PtNb is metallic, so its band gap is 0 eV.

Another example is NbS2Cl2, with a band gap of approximately 1.89 eV.

What is the band gap of Al3Nb? It has none, as it is a metal.

Hf0.75Nb0.25 is a metallic conductor, and has no band gap.

For Os2Nb, the band gap is zero.

For NbRu3, the band gap is zero.

NbNi2Ga is a metallic conductor, and has no band gap.

Nb0.6Ir0.4 has a band gap of 0 eV. It is a metal.

Take the band gap of GaNb4Se8 to be 0.12 eV.

The valence and conduction bands of NbI5 are separated by around 1.0 eV.